Energy gap
- Mg₃N₂: 2.8 eV
- Mg₂NiH₄: 1.68 eV
- MgCu₂O₃: 1.0 eV
- MgY₆Si₂S₁₄: 2.26 eV